Values from experiment

Experiment gives LaAu2Bi (P63/mmc, hexagonal P63/mmc, 296 K) a unit cell of a = 4.91 Å, c = 9.42 Å.

Experiments find that Sr9Ce2Ti12O36 (R-3c, ceramic, trigonal tilted perovskite, A-site deficient, hexagonal setting, 300 K) has a unit cell of a = 5.51 Å, c = 13.5 Å.

Experiment gives TaFe1.9V0.1 (P63/mmc) a unit cell of a = 4.84 Å, c = 7.89 Å.

Experiment gives BaNaBi (P-62m) a unit cell of a = 8.59 Å, c = 5.09 Å.

Experiments find that RbAlBP2HO9 (P21/c, 295 K) has a unit cell of 11.8 Å³ per atom.

Experiments find that Mo0.7Ta0.3S2 (P63/mmc) has a unit cell of a = 3.21 Å, c = 12.17 Å.

Experiment gives YPd2Sn (Fm-3m, polycrystal) a unit cell of a = 6.72 Å.

Experiment gives Yb0.94Fe4Sb12.07 (Im-3) a unit cell of a = 9.16 Å.

Experiment gives Fe7C3 (Pbca, orthorhombic, Pbca setting, 300 K) a unit cell of a = 11.98 Å, b = 4.52 Å, c = 13.77 Å.

Experiment gives Sr2MgSi2O7 (P-421m, 293 K) a unit cell of a = 8.01 Å, c = 5.16 Å, 13.8 Å³ per atom.

Experiment gives Sb2IrC3O3F13 (P-1, 103 K) a unit cell of 15.8 Å³ per atom.

Experiment gives KOsF6 (R-3) a unit cell of a = 7.49 Å, c = 7.49 Å, 15.1 Å³ per atom.

Experiments find that FeCr2S4 (Fd-3m, powder, cubic spinel, 15 K) has a unit cell of a = 9.98 Å.

Experiment gives SrYbCuS3 (Cmcm, powder) a unit cell of a = 3.91 Å, b = 12.96 Å, c = 10.03 Å.

Experiment gives SrTi0.7Mn0.3O3 (Pm-3m) a unit cell of a = 3.88 Å.

Experiment gives Na2Ir0.8Ru0.2O3 (C2/m) a unit cell of a = 5.42 Å, b = 9.38 Å, c = 5.64 Å.